Task: give the experimental result for SnSe (Pnma, orthorhombic layered, optical absorption, 80 K).
Answer: band gap 0.98 eV